Measured properties

formula & method & unit cell \\
\hline
C10H14N4O12Zn (P21/c, 293 K) & experiment & 9.93 Å³ per atom \\